The conduction band of neon (Ne) lies about 21.58 eV above its valence band. Li₂Nd₂Ti₃O₁₀ exhibits a band gap of 3.65 eV. Neodymium orthoferrite is a semiconductor with a band gap of 2.06 eV. Neodymium ditelluride (NdTe₂) exhibits a band gap of approximately 0.48 eV. The conduction band of NdCuO₂ lies 3.14 eV above its valence band. Neodymium oxide is known to have a band gap of 4.6 eV.